Cs₂Hg₃S₄ is characterized by an energy gap of about 2.81 eV.

It takes 2.84 eV to lift an electron across the energy gap of HgGa₂S₄.

For Cs4HgSe4HO0.5, the energy gap is around 1.7 eV.

AgHgAsS₃ has an energy gap of 1.9 eV.

The energy gap of Cs₂Hg₆S₇ is about 1.63 eV.

RbHg has no energy gap: it is a metal.

Hg₃In₂Te₆ has an energy gap of 0.72 eV.

The valence and conduction bands of BaHgSnSe₄ are separated by approximately 1.98 eV.

What is the energy gap of SrHgGeSe₄? It is approximately 2.42 eV.

Consider CsHgBr₃, which has an energy gap of about 3.0 eV.